Rubidium germanium chloride (RbGeCl₃) has a wider gap (3.9 eV) than rubidium telluride (3.3 eV).

RbPbPSe₄ has a 2.07 eV gap.

The accepted value for the gap of RbEr₂AsS₇ is 2.42 eV.

RbTb₂CuSe₄ is known to have a gap of 1.62 eV.

What is the gap of rubidium? It has none, as it is a metal.

Rb₆Ta₄S₂₅ possesses a gap of 2.35 eV.

Rb₂Gd₄Cu₄S₉ (Eg = 1.94 eV) is a semiconductor.

For Rb₂Cr₃As₃, the gap is zero.

Rb₂Sn₄S₉ is known to have a gap of 2.56 eV.